| Crystal | Band gap (eV) |
|---|---|
| K4GeSe4 | 2.46 |
| Ge0.946Sn0.054 | 0.61 |
| Rb2Ag2GeSe4 | 1.83 |
| SrCdGeSe4 | 1.9 |
| GeHfIr | 0 |
| Pb2Ge(SeO3)4 | 4.1 |
| NaGe3P3 | 2.06 |
| YbCuGe | 0 |
| Ti5Ge3 | 0 |
| Ti3GeC2 | 0 |